Table 1. Band gap of some solids
Material	$E_g$ (eV)
CsInSnS₄	2.92
HgEuSnS₄	2.14
Pb₅S₂I₆	1.8
BaHf0.057Zr0.943S3	1.87
Ce₃Br(SiS₄)₂	2.82
SnS1.74Se0.26	1.92
LiBa₂GaS₄	3.54
Ga₂S₃	2.84
LiGaSiS₄	4.11
Ag₈GeS₆	1.39